What is the gap of RbLaTa₂O₇? It is 3.88 eV. TaAl is metallic, so its gap is 0 eV. What is the gap of SnTa₃? It has none, as it is a metal. NiTa₂ is a metal (E_g = 0 eV). E_g(BaTa₂V₂O₁₁) = 2.36 eV. Sr(SbO₃)₂ exhibits a gap of 5.0 eV.